| Compound | E_g (eV) |
|---|---|
| RuS1.92 | 1.29 |
| LaRuSn₃ | 0 |
| Al₂Ru | 0.3 |
| RuBe₂ | 0 |
| Ru₂Y | 0 |
| CeRu₄P₁₂ | 0.08 |
| Mo₃Ru | 0 |
| RuGa₂ | 0.42 |
| BaRu₂As₂ | 0 |
| RuGe | 0.15 |